| Material | Bandgap (eV) |
|---|---|
| NaCu5S3 | 0.49 |
| Cu2EuGeSe4 | 1.74 |
| Cu2PbSiS4 | 1.69 |
| KZrCuSe3 | 0.9 |